Band gap
- Cs2ZnSn3Se8: 2.12 eV
- Cs2ZnGe3Se8: 2.31 eV
- cesium triiodide (CsI3): 1.79 eV
- CsCdYSe3: 2.54 eV